Cu6Si6O18 exhibits a bandgap of about 3.52 eV.

The bandgap of CuYO2 is 3.5 eV.

The accepted value for the bandgap of CsMg0.25W1.75O6 is 3.5 eV.

It takes approximately 3.28 eV to lift an electron across the bandgap of dysprosium chromite.

Dy2Mo2O7 (E_g = 0.17 eV) is a narrow-gap material.

The bandgap in silver selenite (Ag2SeO3) amounts to 3.72 eV.